IrS2's forbidden gap is about 0.9 eV. Take the forbidden gap of Li2CoSn3S8 to be 1.36 eV. E_g(BaS) = 3.8 eV. EuZrS3 is a semiconductor whose forbidden gap is about 1.09 eV.